Values from experiment

EuFe2As2 (I4/mmm, in the orthorhombic phase that forms on cooling, at 4.2 K, by Mössbauer spectroscopy, on a powder, for Eu) was studied experimentally, and its hyperfine field equals 27 T. As measured, EuCo2P2 (I4/mmm, at 1.6 K, by zero-field NMR, on a single crystal, for P) is found to have a hyperfine field of 2.7 T. MnAu2 (I4/mmm, at 4.2 K, by Mössbauer spectroscopy, for Au) was studied experimentally, and its hyperfine field equals 159 T. As measured, BaFe2As2 (I4/mmm, in the low-temperature orthorhombic phase, at 4.2 K, by Mössbauer spectroscopy, on a powder, for Fe) is found to have a hyperfine field of 5.5 T.